Bandgap
- YRh₃B: 0 eV
- YNi₂B₂C: 0 eV
- AgYSiS₄: 3.18 eV
- Rh₃Y: 0 eV
- Y₂Cl₃: 1.14 eV
- Y₂Ir₂O₇: 0.4 eV